LuPd₂Sn has no band gap: it is a metal. InSn is a metal, with no band gap. Zr₃Sn is a metal (Eg = 0 eV). How wide is the band gap in Sr₂SnO₄? It's around 4.6 eV. The valence and conduction bands of PbSnS₂ are separated by around 1.05 eV. For Sn₃PO₄F₃, Eg = 4.31 eV. Take the band gap of Ba₂SnS₅ to be 2.38 eV. Another example is Cu2ZnSn0.8Si0.2Se4, with a band gap of 1.3 eV. Consider BaSn₂S₅, which has a band gap of 2.35 eV. The accepted value for the band gap of Cs₂SnGeBr₆ is around 1.9 eV.